MoP is a metal, with no gap. NaSnP is a semiconductor with a gap of 0.95 eV. PuP is a metal ($E_g$ = 0 eV). The gap of ScP is 1.1 eV.